Measured properties

Experiments find that Ti0.95Zr0.05C0.5N0.5 (Fm-3m) has a unit cell of a = 4.288 Å.

Experiments find that Y3Si2Cl5O6 (C2/m) has a unit cell of 19.24 Å³ per atom.

Experiments find that Co0.6Zn0.4Fe2O4 (Fd-3m) has a unit cell of a = 8.402 Å.

Experiment gives La2IrIn8 (P4/mmm, powder) a unit cell of a = 4.703 Å, c = 12.36 Å.

Experiments find that C5H4O4N6 (Pca21, 173 K) has a unit cell of a = 8.317 Å, b = 7.226 Å, c = 14.148 Å, 11.19 Å³ per atom.

Experiments find that NdSi2Ru2 (I4/mmm) has a unit cell of a = 4.189 Å, c = 9.754 Å, 17.12 Å³ per atom.

Experiments find that C4H3Br2 (P-1, 100 K) has a unit cell of 14.70 Å³ per atom.

Experiments find that C6H3NOS (P21/c, 171 K) has a unit cell of 11.47 Å³ per atom.

Experiment gives C32H21N10 (P-1, 293 K) a unit cell of a = 7.538 Å, b = 8.013 Å, c = 13.337 Å.

Experiments find that SrCaGe (Pnma) has a unit cell of a = 8.124 Å, b = 4.949 Å, c = 9.184 Å.

Experiments find that C26H18Se2 (P-1, 292.2 K) has a unit cell of a = 10.598 Å, b = 11.575 Å, c = 9.947 Å.

Experiment gives CeInS2O (P4/nmm, 300 K) a unit cell of a = 3.983 Å, c = 12.695 Å, 20.14 Å³ per atom.